Laboratory data

| composition | value [1e-2 1/GPa], experimental |
|---|---|
| InN (P63mc, film): Slope of the electronic dielectric constant of the wurtzite phase with hydrostatic pressure, d(eps_inf)/dP (negative: falls on compression) | -8.8 |